| Crystal | Band gap (eV) |
|---|---|
| Hf2Se3S | 1.35 |
| SnS1.4Se0.6 | 1.65 |